Cs₂LiYCl₆
Band gap: 7.5 eV

LiBr
Band gap: 7.6 eV

Li₂PbSiS₄
Band gap: 2.51 eV

LiAlB₁₄
Band gap: 1.82 eV

LiNb0.11Ta0.89O3
Band gap: 4.01 eV

Li₂IrO₃
Band gap: 0.34 eV